Ga1.2In0.8O3
Energy gap: 3.82 eV

GaP0.8As0.2
Energy gap: 2.2 eV

CuGa0.95In0.05S2
Energy gap: 2.41 eV

Ga(IO3)3
Energy gap: 3.94 eV